{"formula": "Cu3BiS3 (P212121, film): temperature coefficient of the main absorption edge, 80 to 320 K", "source": "measured", "value [meV/K]": -0.5}